When Sm2O3 (C2/m, powder, 298 K) is measured, the formation enthalpy is -1820 kJ/mol.

When MoPb2O5 (C2/m, 298.15 K) is measured, the formation enthalpy is -1274 kJ/mol.

Researchers measured Mg4Nb2O9 (P-3c1, powder) and found that its formation enthalpy is -4424 kJ/mol.

Researchers measured Be3N2 (Ia-3, 298 K) and found that its formation enthalpy is -589.5 kJ/mol.

Researchers measured UAl4 (Imma, 298 K) and found that its formation enthalpy is -124.7 kJ/mol.

Researchers measured V5Si3 (I4/mcm, give or take 0.021) and found that its formation enthalpy is -472 kJ/mol.

When AuSn (P63/mmc) is measured, the formation enthalpy is -30.8 kJ/mol.

Researchers measured BaMoO3 (Pm-3m, powder, cubic perovskite, 298.15 K) and found that its formation enthalpy is -1228 kJ/mol.

When U3Si5 (P6/mmm, hexagonal) is measured, the formation enthalpy is -346 kJ/mol.

When K2S (Fm-3m, powder, 298.15 K) is measured, the formation enthalpy is -380.6 kJ/mol.

When CoSb3 (Im-3, 298 K) is measured, the formation enthalpy is -66 kJ/mol.

When GaRu (Pm-3m, give or take 0.024, by direct synthesis calorimetry) is measured, the formation enthalpy is -70.8 kJ/mol.

Researchers measured FeF2 (P42/mnm, 298 K) and found that its formation enthalpy is -712 kJ/mol.

Researchers measured PtS2 (P-3m1, at 298 K) and found that its formation enthalpy is -110 kJ/mol.

When CrO2 (P42/mnm, 298 K) is measured, the formation enthalpy is -599 kJ/mol.

When Zn3N2 (Ia-3, by oxide melt drop solution calorimetry) is measured, the formation enthalpy is -43.5 kJ/mol.

Researchers measured Cu2GeSe3 (Cc, powder, 298 K) and found that its formation enthalpy is -173.9 kJ/mol.

Researchers measured As4S4 (P21/c, 298.15 K) and found that its formation enthalpy is -138.1 kJ/mol.

When Co2(CO)8 (P21/m, 298 K) is measured, the formation enthalpy is -1209 kJ/mol.

When Rh2S3 (Pbcn, 298 K) is measured, the formation enthalpy is -260 kJ/mol.

When Er0.47Yb0.53PO4 (I41/amd, 298 K) is measured, the formation enthalpy is -1954 kJ/mol.